RhGe₄
Forbidden gap: 0 eV

PbGeS₃
Forbidden gap: 2.57 eV

UIrGe
Forbidden gap: 0 eV

Hf₂Ge
Forbidden gap: 0 eV

V₃Ge
Forbidden gap: 0 eV

YGeAu
Forbidden gap: 0 eV